Sr4Sc2O6Ni2P2 has a band gap of 0 eV. It is a metal. SrSi2O2N2 is an insulator. Its band gap is 5.88 eV. What is the band gap of Na2SrGeS4? It is about 3.8 eV. For Sr3B6Rh8, the band gap is zero. SrIn2O4 possesses a band gap of 3.6 eV. Ca2.5Sr0.5Ti2O7 is a wide-gap material with a band gap of 3.9 eV.